The band gap in mercury sulfide amounts to about 2.0 eV.

How wide is the band gap in calcium lanthanum sulphide (CaLa2S4)? It's 2.7 eV.

Dy3GaS6 has a 2.8 eV band gap.

How wide is the band gap in PbTe0.45Se0.35S0.2? It's 0.34 eV.